La₃Se₄
Band gap: 0 eV

La5Cu6.33O4S7
Band gap: 2.0 eV

LiLaMgWO₆
Band gap: 3.7 eV

LaIrAs
Band gap: 0 eV

LaRhIn₅
Band gap: 0 eV

LaPd₂B₂C
Band gap: 0 eV

LaMo₆S₈
Band gap: 0 eV

La₃AsS₅Br₂
Band gap: 2.83 eV

Pb0.67La0.22TiO3
Band gap: 3.26 eV

CsZnLaTe₃
Band gap: 2.12 eV